The valence and conduction bands of Bi2Pd(SeO3)4 are separated by approximately 2.06 eV.

For Ti4O7, the band gap is around 0.25 eV.

Ba3Lu4O9 is an insulator whose band gap is 5.64 eV.

Another example is BaCrO4, with a band gap of 2.63 eV.

The band gap of NdGaO3 is 3.8 eV.

How wide is the band gap in YbAlO3? It's about 5.0 eV.